Energy gap
- Li3TaO4: 4.65 eV
- LiAl: 0 eV
- Li3AlN2: 4.4 eV
- Li2In2GeSe6: 2.3 eV
- LiGaTe2: 2.31 eV
- LiMgBi: 0.4 eV
- Li4SnS4: 3.54 eV
- LiF: 13.7 eV
- Li3CuO3: 0.88 eV
- Li2ZnSnS4: 2.87 eV